Consider iridium(III) iodide (IrI3), which has a forbidden gap of 1.49 eV. The conduction band of CuIr2S4 lies 0.15 eV above its valence band.